Table 2. Forbidden gap of some solids
Material	Eg (eV)
Ag₃PS₄	2.43
CuGe₂P₃	0.9
GaP	2.26
Ga1.04In0.96P2	1.9
SrSnP	0
P (black)	0.3
NaGe₃P₃	2.06
Cs₂MnP₂Se₆	2.19
In₃As₂P	0.7
FePS	0.25